Table 6. Band-gap energy of some solids
Material	$E_g$ (eV)
CeMg2	0
MgB7	1.9
Hg3Mg5	0
Mg3Sb2	0.82